BaMg3SiN4 is a wide-gap material whose forbidden gap is 4.0 eV. Consider Mg3Sb1.2Bi0.8, which has a forbidden gap of about 0.24 eV. What is the forbidden gap of Mg2NiH4? It is about 1.68 eV. The forbidden gap of InMg3 is 0 eV, as it is metallic. Mg3Sb2 and LiMgN have forbidden gaps of 0.82 and 3.3 eV, respectively. How wide is the forbidden gap in MgTa2O6? It's 4.28 eV. Na2MgPb is metallic, so its forbidden gap is 0 eV. Mg3Sb1.1Bi0.9 exhibits a forbidden gap of approximately 0.24 eV. Another example is MgTi2O5, with a forbidden gap of 3.6 eV.